Reported measurements

Experiments find that K3TlAu5 (Imma, 293 K) has a unit cell of a = 5.595 Å, b = 19.706 Å, c = 8.43 Å, 25.82 Å³ per atom.
Experiments find that Ho2Be2SiO7 (P-421m, powder, 295 K) has a unit cell of a = 7.285 Å.